RhBe2 has an energy gap of 0 eV. It is a metal. Consider Cd0.97Be0.03Te, which has an energy gap of about 1.61 eV. The energy gap of Be5Ir is 0 eV, as it is metallic. CrBe12 has no energy gap: it is a metal. Take the energy gap of BaZnSnS4 to be 3.25 eV. For BaCdGeSe4, the energy gap is 1.77 eV.